Band-gap energy
- ZnAl2S4: 3.42 eV
- Al: 0 eV
- AlTh2: 0 eV
- FeGa2.634Al0.366: 0.4 eV
- Si4Al2O2N6: 6.2 eV
- V3Al: 0 eV